How wide is the band gap in Ge0.914Sn0.086? It's 0.59 eV. With a band gap of 2.12 eV, Ag2BaGeS4 is a semiconductor. Li2In2GeS6 exhibits a band gap of around 3.45 eV. For Cu1.10Ga1.09Ge0.91S4, Eg = 2.49 eV. The band gap of UNi2Ge2 is 0 eV, as it is metallic. Ca3GeO (Eg = 0.8 eV) is a semiconductor. GeAs2 is known to have a band gap of 1.06 eV. Na2In2GeSe6 is a semiconductor whose band gap is 2.47 eV. Ge2SeS and Ag0.5Ga0.5Ge0.5Se2 have band gaps of 1.28 and 1.86 eV, respectively.